Table 3. Band gap of some solids
Material	E_g (eV)
Nb5Ga3	0
SrNb2V2O11	2.01